CsLiMoO4 is characterized by a band gap of approximately 4.2 eV.

How wide is the band gap in CsNdNb2O7? It's approximately 3.64 eV.

CsCa2Nb3O10 is a wide-gap material with a band gap of 3.65 eV.

Cs2HgSe2 possesses a band gap of around 2.9 eV.

Consider CsAgSe4, which has a band gap of approximately 1.63 eV.

The conduction band of Cs2NaInCl6 lies 4.9 eV above its valence band.

The band gap of Cs2SnCl4.25Br1.75 is 3.77 eV.

Cs2NaScI6 is characterized by a band gap of about 3.1 eV.

Cs2SnGeBr6 exhibits a band gap of approximately 1.9 eV.

Consider Cs2SnI3.18Br2.82, which has a band gap of 1.52 eV.